Measured properties

- Li2MnO3 (C2/m, film): ionisation energy (experimental) 6.3 eV
- In2O3 (Ia-3, film, (100) face): ionisation energy (experimental) 7.7 eV